Table 6. Band-gap energy of some solids
Material	E_g (eV)
Mn0.47Zn0.53SiN2	3.8
Ag₂Mo₂O₇	2.63
Mo₈Ga₄₁	0
In₂Mo₁₅Se₁₉	0
YbMo₆Se₈	0
Bi₂Mo₃O₁₂	2.88